Band-gap energy
- VAl(TeO4)2: 2.9 eV
- Pb2WO5 (C2/m): 3.9 eV
- Ba3Sc2Cu2S2O5: 3.27 eV
- SmInO3: 4.12 eV
- Zn0.24Ga0.76N0.76O0.24: 2.78 eV
- strontium tin oxide (SrSnO3): 4.16 eV
- bismuth pyrotitanate (Bi2Ti2O7): 3.0 eV
- Ga2O3 (β): 4.85 eV
- Cu2OSeO3: 2.5 eV
- Pr2TeO2: 2.6 eV